| Compound | $E_g$ (eV) |
|---|---|
| USbTe | 0 |
| Tl2InGaTe4 | 0.88 |
| EuTe | 2.0 |
| Cr2Ge2Te6 | 0.6 |
| BeTe | 2.8 |
| Te2Br | 0.6 |
| Cs2TeBr4I2 | 1.73 |
| In2Mo6Te6 | 0 |
| Al2Te3 | 2.5 |
| In2Cu0.9AgTe4 | 0.89 |